ZnGeP2
Band gap: 2.2 eV

Na3InP2
Band gap: 1.37 eV

NaB3P2S10
Band gap: 3.42 eV

In3As2P
Band gap: 0.7 eV

Te2P2O9
Band gap: 4.3 eV

Cd2P3Cl
Band gap: 1.87 eV